Consider Se (hexagonal), which has a bandgap of 1.8 eV.

For SnS0.1Se0.9, the bandgap is around 0.86 eV.

Sr₂ScO₃CuSe has a wider bandgap (2.95 eV) than Tl₂Ge₂Se₅ (2.0 eV).

The bandgap in bismuth triselenide (Bi₂Se₃) amounts to about 0.27 eV.

Ba₄Ga₄SnSe₁₂ is a semiconductor. Its bandgap is around 2.16 eV.

Li₂ZnGeSe₄ has a wider bandgap (2.5 eV) than LiEuPSe₄ (2.0 eV).

With a bandgap of 1.7 eV, Ga2.25As0.75Se2.25 is a semiconductor.

For tetraindium triselenide (In₄Se₃), the bandgap is 0.65 eV.